Cd3Mg has no band gap: it is a metal. For magnesium oxide (MgO), E_g = 7.8 eV. For magnesium silicon nitride, E_g = 5.6 eV. With a band gap of 8.2 eV, magnesium bromide is an insulator. Take the band gap of magnesium molybdate to be approximately 4.97 eV. The band gap in Mg3Al2Si3O12 amounts to approximately 8.7 eV.